| Compound | Band gap (eV) |
|---|---|
| TlS | 0.9 |
| Tl2SnTe5 | 0.25 |
| TlV6S8 | 0 |
| TlSn2I5 | 2.14 |
| Tl4SiS4 | 2.2 |
| Cs2Tl2Cl6 | 2.5 |
| Tl2HgGeSe4 | 1.28 |
| Tl4GeSe4 | 1.6 |
| TlCl | 3.2 |
| LaTl3 | 0 |